Values from experiment

Bi0.6Sb1.4Te3 (R-3m, FTIR absorption edge) | experimental | band gap 0.2 eV
Mn0.55Zn0.45GeN2 (Pna21, diffuse reflectance) | experimental | band gap 2.6 eV